Some typical values of the band gap are 0.84 eV for HgCr2Se4, 0 eV for Hg2Na, 0 eV for HgSn, 1.79 eV for In1.2Ga0.8HgSe4, 2.13 eV for Hg3AsSe4I and 0 eV for CaHg5.